What is the gap of KCeSiS₄? It is around 2.68 eV. CeRuSiH has no gap: it is a metal. CeZn is a metal (E_g = 0 eV). CeRu₃Si₂ has a gap of 0 eV. It is a metal. CeAuSb₂ is a metal, with no gap. CeNi has no gap: it is a metal.